Measured properties

composition, source, unit cell
"Cu2ZnSnS4 (I-4, powder, kesterite)", measured, "a = 5.43 Å, c = 10.84 Å"
"NiSi (Pmmn, powder)", measured, b = 3.27 Å
Gd0.9Y0.1PtMg (P-62m), measured, "a = 7.36 Å, c = 4.09 Å"
"C7H5IO2 (P21, 153 K)", measured, 12.0 Å³ per atom
TmAuSn (F-43m), measured, a = 6.6 Å
Ca19Ag8N7 (Fm-3m), measured, "a = 14.74 Å, 23.6 Å³ per atom"
HoZn2 (Imma), measured, "a = 4.46 Å, b = 7.04 Å, c = 7.64 Å, 20.0 Å³ per atom"
Cu2GeSe3 (Imm2), measured, "a = 11.86 Å, b = 3.96 Å, c = 5.49 Å"
"Ta3.2Sb0.8 (Pm-3n, film, 85 nm)", measured, a = 5.27 Å
NdN (Fm-3m), measured, "a = 5.13 Å, 16.9 Å³ per atom"
"Co4Ta2O9 (P-3c1, powder, 295 K)", measured, "a = 5.17 Å, c = 14.15 Å"
VCu3Se4 (P-43m), measured, a = 5.56 Å
"PbGeTeO6 (P312, powder)", measured, "a = 5.09 Å, c = 5.45 Å"
"H12C6O (Pc, 2 K)", measured, 7.8 Å³ per atom
"EuMg2Bi2 (P-3m1, trigonal CaAl2Si2 type)", measured, "a = 4.78 Å, c = 7.85 Å"
"Li3CaMnN3 (R-3, 295 K)", measured, "a = 5.74 Å, c = 18.56 Å"